SrPt2Bi2
Band gap: 0 eV

Mg3Sb1.1Bi0.9
Band gap: 0.24 eV

BiMnO3
Band gap: 0.9 eV

KBi3S5
Band gap: 1.26 eV